Re6Se8Cl2 has a wider band gap (1.58 eV) than thallium arsenic selenide (1.3 eV). K3Rb3Zn4Sn3Se13 has a band gap of 2.6 eV. Cu2GeS1.8Se1.2 is a semiconductor whose band gap is approximately 1.43 eV.